SnS1.6Se0.4
Band gap: 1.9 eV

LaOCuS
Band gap: 3.1 eV

SnS0.8Se1.2
Band gap: 1.53 eV

Cs2SnS14
Band gap: 2.44 eV

Ag2MnSnS4
Band gap: 2.0 eV

Co9S8
Band gap: 0 eV